| Crystal | Eg (eV) |
|---|---|
| SnSe0.87S0.1I0.03 | 0.93 |
| ZrI2 | 0.1 |
| InI3 (P21/c) | 2.71 |
| Ba1.8H2.6I | 3.1 |